Values from experiment

- KYbSe2 (R-3m): unit cell (lab-measured) a = 4.11 Å
- InSb2Se4Br (C2/m, 293 K): unit cell (lab-measured) a = 20.77 Å, b = 4 Å, c = 11.94 Å
- LiZnSb (P63mc, film, 24 nm): unit cell (lab-measured) a = 4.43 Å
- Fe2P2O7 (P21/c, 298 K): unit cell (lab-measured) 11.1 Å³ per atom